The accepted value for the bandgap of CuBi(WO4)2 is approximately 1.8 eV.

Ti4Ir2O has no bandgap: it is a metal.

The bandgap is 3.5 eV in Sr2MnGe2O7, against 3.1 eV in RbMoO3(IO3).

The conduction band of BiPO4 (P21/c) lies about 3.85 eV above its valence band.

Sr3.00N0.92O0.060Sb1.00 is known to have a bandgap of around 1.15 eV.